[experimental] Cr2Te3 (P-31c, film): Out-of-plane strain (c - c_bulk)/c_bulk, positive for expansion, of a few-nm (0001) Cr2Te3 film (Cr2.07Te3) under -0.50% biaxial in-plane strain (negative is compressive): a = 6.778 A and c = 12.18 A, against bulk a = 6.812 A and c = 12.07 A: value = 0.91 %
[experimental] Pd (Fm-3m, (100) face): Change of the spacing between the first and second atomic layers of Pd(100), relative to the bulk spacing (positive is expansion; uncertainty ±2.6 percentage points): value = 0.3 %
[experimental] Al2SiO5 (Pnnm): Decrease in the volume of andalusite's AlO6 octahedron between 1 bar and 9.8 GPa of hydrostatic pressure (positive: smaller): value = 5.1 %
[experimental] BaH2 (Pnma, powder, 300 K): Volume reduction (positive means shrinkage) of the deuteride BaD2 on going from the Pnma to the P63/mmc phase at the transition pressure of about 2.5 GPa and 300 K: value = 6.4 %
[experimental] W (Im-3m, surface, (110) face, bcc): clean W(110), change of second interlayer spacing d23: value = 0 %